{"formula": "Mg2.99Y0.01Sb2 (P-3m1, 95% dense, 303 to 724 K)", "source": "experimental", "linear thermal expansion coefficient [10⁻⁶/K]": 23}
{"formula": "NiS (R3m, 295 K)", "source": "experimental", "linear thermal expansion coefficient [10⁻⁶/K]": 14}
{"formula": "Ba(BO2)2 (R3c, powder, 293 to 973 K)", "source": "experimental", "linear thermal expansion coefficient [10⁻⁶/K]": 17}
{"formula": "La0.95Ca0.05ScO2.975 (Pnma, 97% dense, 295 to 1173 K)", "source": "experimental", "linear thermal expansion coefficient [10⁻⁶/K]": 8.6}
{"formula": "Lu2O3 (Ia-3, polycrystal, 295 to 2763 K)", "source": "experimental", "linear thermal expansion coefficient [10⁻⁶/K]": 7.7}
{"formula": "Ti0.911Nb0.089 (Cmcm, orthorhombic alpha'' martensite, along b, 323 to 873 K)", "source": "experimental", "linear thermal expansion coefficient [10⁻⁶/K]": 4.7}
{"formula": "Na3NpO4 (Fmmm, powder, along c, 298 to 973 K)", "source": "experimental", "linear thermal expansion coefficient [10⁻⁶/K]": 12}
{"formula": "LiGaTe2 (I-42d, powder, chalcopyrite, along c, 303 to 563 K)", "source": "experimental", "linear thermal expansion coefficient [10⁻⁶/K]": -8.6}
{"formula": "P (Cmce, powder, along b, 300 to 706 K)", "source": "experimental", "linear thermal expansion coefficient [10⁻⁶/K]": 12}
{"formula": "HfSiO4 (I41/amd, along c, 298 to 1073 K)", "source": "experimental", "linear thermal expansion coefficient [10⁻⁶/K]": 6.1}
{"formula": "TiO2 (I41/amd, powder, along c, 298.15 K)", "source": "experimental", "linear thermal expansion coefficient [10⁻⁶/K]": 8.4}
{"formula": "Pt0.68Rh0.32 (Fm-3m, solid solution, 273.15 K)", "source": "experimental", "linear thermal expansion coefficient [10⁻⁶/K]": 8.7}